HgTlS2 exhibits a band gap of around 1.28 eV.

The band gap of TlFeTe2 is 0.42 eV.

How wide is the band gap in Tl2Ge2S5? It's 2.6 eV.

TlBiP2Se6 exhibits a band gap of around 1.23 eV.